Forbidden gap
- ZnGeAs₂: 1.15 eV
- SrOs₄As₁₂: 0 eV
- GeAs₂: 1.06 eV
- UAsSe: 0 eV
- EuCuAs: 0 eV
- Cs₃BAs₂: 1.8 eV